RbPbPSe4
Energy gap: 2.07 eV

RbNdTa2O7
Energy gap: 4.54 eV

RbCaF3
Energy gap: 10.9 eV

RbAgSe4
Energy gap: 1.58 eV